Eg(Hf₃Co(CuS₄)₂) = 0.22 eV.

Take the energy gap of Cu₂SrSiS₄ to be 3.04 eV.

Copper tantalum selenide is known to have an energy gap of around 2.35 eV.

Cu0.635Ga0.62Ge0.375S2 has a 2.29 eV energy gap.

Eg(CuGa0.25In0.75Se2) = 1.13 eV.

The energy gap of CuIn₅Se₈ is about 1.32 eV.